| Crystal | Eg (eV) |
|---|---|
| Pb0.1Cd0.9I2 | 2.96 |
| zirconium(II) iodide (ZrI₂) | 0.1 |